Band gap
- BiOBr0.375I0.625: 1.76 eV
- CsPb2Cl3.57Br1.43: 4.1 eV
- CuBr: 2.99 eV
- Cs2SnBr4.25Cl1.75: 3.33 eV
- CuSe₃Br: 2.0 eV
- Rb₂CuCl₂Br₂: 1.88 eV